CaTiO₃ possesses a gap of 3.5 eV.

CaPtAs is a metal ($E_g$ = 0 eV).

Ca₃Mn₂O₇ is characterized by a gap of approximately 1.29 eV.

CaIrO₃ is a narrow-gap material whose gap is around 0.34 eV.

Ca₂PbO₄ is characterized by a gap of about 2.94 eV.

Ca₂Si is a semiconductor. Its gap is 0.9 eV.